Mn₂Ga has a forbidden gap of 0 eV. It is a metal. It takes around 0.94 eV to lift an electron across the forbidden gap of Al0.2Ga0.8Sb. Ga0.997B0.003Se possesses a forbidden gap of approximately 1.96 eV. The forbidden gap of HgGa₂S₄ is about 2.84 eV.